Experimental results

formula & method & value [A^3 per unit x] \\
\hline
Cs3Sb2Br9 (P-3m1, powder): Slope dV/dx of the unit-cell volume (one formula unit) with Bi fraction x in Cs3(Sb1-xBix)2Br9, from a linear fit over x = 0 to 1 with V = 530.4 cubic angstroms at x = 0; positive means the cell expands as Bi replaces Sb & experiment & 14.2 \\